Reported measurements

## KNiF3 (Pm-3m, by SQUID magnetometry, on a single crystal)
Measured results
Néel temperature: 245 K